| formula | melting point [K], measured |
|---|---|
| Na3AlF6 (Fm-3m) | 1284 |
| Tl (Im-3m) | 577 |
| Na2CrO4 (P63/mmc) | 1066 |
| CeSb (Fm-3m) | 2093 |
| C2H2N4O12 (P21/c) | 335 |
| TlI (Pm-3m) | 715 |
| Bi2Rh3S2 (C2/m, polycrystal) | 1227 |
| Nd2O3 (Im-3m) | 2597 |
| CrSi2 (P6222) | 1763 |
| Li2CO3 (C2/c) | 996 |
| HfCo2 (Fd-3m) | 1893 |
| HfRh3 (Pm-3m) | 2278 |
| Cr3Si (Pm-3n) | 2043 |
| CuSbS2 (Pnma) | 825 |
| VO2 (P42/mnm, powder) | 1818 |
| GaSe (R3m, 3-layer polytype, polycrystal) | 1217 |
| CsAu (Pm-3m) | 863 |
| C12H30I4N2 (C2/m) | 473 |
| CsCaBr3 (Pm-3m) | 1096 |
| C17H36 (Fmmm) | 295.1 |
| CsCSeN (Pnma, powder) | 497 |
| FeS (P63/mmc) | 1463 |
| CoSi (P213) | 1733 |
| Cs (Im-3m) | 302 |
| C5H4O3 (P21/c) | 394.8 |
| NaBr (Fm-3m) | 1020 |
| Al3Pt2 (P-3m1) | 1800 |
| La (Im-3m) | 1191 |
| Cs2MoO4 (P63/mmc, powder) | 1222 |
| TlBiSe2 (R-3m) | 993 |
| KClO3 (Pnma, powder) | 629 |
| TiCo (Pm-3m, polycrystal) | 1776 |